Band gap
- Li2CdGeSe4: 2.5 eV
- Tl2GeSe3: 1.7 eV
- GaS0.37Se0.63: 2.24 eV
- PrLuSe3: 1.56 eV
- Cu2.10Zn1.02Ge0.77Si0.20Se4: 1.41 eV
- Cu3PSe4: 1.35 eV
- GaSe: 2.05 eV
- PbSe: 0.27 eV
- Li2ZnGeSe4: 2.5 eV
- Cs2SnP2Se6: 2.06 eV